compound & method & unit cell \\
\hline
Y3Ga5O12 (Ia-3d) & experiment & a = 12.273 Å \\
SrLaCuS3 (Pnma, 295 K) & experiment & a = 8.175 Å, b = 4.073 Å, c = 16.047 Å \\